Laboratory data

[measured] YGdC (R-3m, 2 K): saturation moment per atom = 2.6 μB
[measured] PrCo4Al (P6/mmm, 4 K): saturation moment per atom = 1 μB
[measured] BiMnO3 (C2/c, ceramic, monoclinic perovskite, 5 K): saturation moment per atom = 0.78 μB
[measured] Fe0.25Co0.25Ni0.25Cr0.25 (Fm-3m, 5 K): saturation moment per atom = 0.24 μB
[measured] Fe0.6Ni0.4 (Fm-3m): saturation moment per atom = 1.8 μB
[measured] GdMn2SiGe (I4/mmm, tetragonal ThCr2Si2-type, 5 K): saturation moment per atom = 0.98 μB
[measured] CuCr2Se4 (Fd-3m, 5 K): saturation moment per atom = 0.68 μB
[measured] Mn2FeSn (P63/mmc, 5 K): saturation moment per atom = 1 μB
[measured] Fe0.2Co0.2Ni0.2Cr0.2Pd0.2 (Fm-3m, 5 K): saturation moment per atom = 0.52 μB
[measured] Sb1.93Mn0.07Te (P-3m1, 2 K): saturation moment per atom = 0.03 μB
[measured] Fe2N0.636C0.204 (P-31m, 80 K): saturation moment per atom = 1 μB
[measured] CoFeCrAl (Pm-3m): saturation moment per atom = 0.52 μB
[measured] Cu2MnIn (Fm-3m): saturation moment per atom = 1 μB
[measured] Pr2Fe17 (R-3m, rhombohedral Th2Zn17-type, 4.2 K): saturation moment per atom = 1.9 μB
[measured] Co2TiGa (Fm-3m): saturation moment per atom = 0.19 μB
[measured] HoFe10Mo2 (I4/mmm, 5 K): saturation moment per atom = 0.28 μB
[measured] CoPt3 (Fm-3m): saturation moment per atom = 0.6 μB
[measured] YCo3.5Cu0.5B (P6/mmm, 4.2 K): saturation moment per atom = 0.28 μB
[measured] V0.8Cr0.2S1.5 (C2/m, 5 K): saturation moment per atom = 0.0072 μB
[measured] HfFe2 (Fd-3m, 4.2 K): saturation moment per atom = 1.1 μB
[measured] Cr2FeO4 (Fd-3m, powder): saturation moment per atom = 0.11 μB
[measured] Mn2CoGe (F-43m, polycrystal, 5 K): saturation moment per atom = 0.75 μB
[measured] EuRhIn (Pnma, 4 K): saturation moment per atom = 2.2 μB
[measured] TmBRh3 (Pm-3m, polycrystal, 2 K): saturation moment per atom = 1.2 μB